Ag2ZnSiS4 exhibits a gap of 3.28 eV.

Ag0.25Zn0.75 is metallic, so its gap is 0 eV.

Consider ZnGa2GeN4, which has a gap of 3.02 eV.

For CsZnLaTe3, Eg = 2.12 eV.

Another example is Zn0.97Cd0.03Se, with a gap of 2.66 eV.

Ba2ZnTeO6 exhibits a gap of around 3.52 eV.

It takes about 2.3 eV to lift an electron across the gap of ZnSe0.5Te0.5.

The gap of CeZn is 0 eV, as it is metallic.

Ni0.5Zn0.5Fe2O4 has a 2.02 eV gap.

CsZnGdTe3 is a semiconductor whose gap is 2.12 eV.